Experimental results

Na2O (Fm-3m) was studied experimentally, and its unit cell equals a = 5.55 Å, 14.25 Å³ per atom.
InNi3 (Pm-3m, powder) was studied experimentally, and its unit cell equals a = 3.75 Å.
La3Pd4Si4 (Immm, polycrystal, 295 K) was studied experimentally, and its unit cell equals a = 4.236 Å, b = 4.29 Å, c = 24.54 Å.
Sn3Pd (Cmce) was studied experimentally, and its unit cell equals a = 17.2 Å, b = 6.47 Å, c = 6.5 Å, 22.60 Å³ per atom.
As measured, MnSbPt (F-43m) is found to have a unit cell of a = 6.195 Å, 19.81 Å³ per atom.
As measured, HfPo (P63/mmc) is found to have a unit cell of a = 4.058 Å, c = 6.717 Å.
As measured, YZrSb (I4/mmm, powder) is found to have a unit cell of a = 4.245 Å.
C28H26N4S4 (P-1, 133 K) was studied experimentally, and its unit cell equals a = 5.27 Å, b = 7.28 Å, c = 18.461 Å.
Rb2Hg2PdCl8 (C2/m) was studied experimentally, and its unit cell equals b = 6.827 Å.
Ca1.17Co0.83GeO4 (Pnma, 295 K) was studied experimentally, and its unit cell equals a = 11.302 Å, b = 6.466 Å, c = 5.043 Å.
MoB2 (R-3m, powder, 300 K) was studied experimentally, and its unit cell equals a = 3.008 Å, c = 20.886 Å.
CeHC3O6 (Pna21, 120 K) was studied experimentally, and its unit cell equals a = 7.328 Å, b = 6.743 Å, c = 10.816 Å, 12.15 Å³ per atom.